The forbidden gap of Mo6S8 is 0 eV, as it is metallic. The valence and conduction bands of manganese disulphide (MnS2) are separated by 2.0 eV. How wide is the forbidden gap in BaMnSnS4? It's about 1.9 eV. The forbidden gap of Hf2Se3S (1.35 eV) is narrower than that of Ba2Cd2Cu2S5 (2.21 eV). The accepted value for the forbidden gap of CsYSiS4 is about 3.8 eV. Take the forbidden gap of SnP2S6 to be 2.3 eV. CuLaPbS3 is a semiconductor. Its forbidden gap is about 1.5 eV. With a forbidden gap of around 3.83 eV, C2H8CdI2N4S2 is a wide-gap material. Take the forbidden gap of Sr2ZnGe2OS6 to be around 3.3 eV.